Reported measurements

formula	value (lab-measured) [1e-3 (dimensionless)]
Xe (P63/mmc, 25 K): Relative (fractional) free-energy difference between hcp and fcc Xe at 25 K with no applied pressure, positive when hcp lies above fcc, derived by a simple model from the measured stacking-fault energy of fcc Xe (uncertainty 2e-3)	6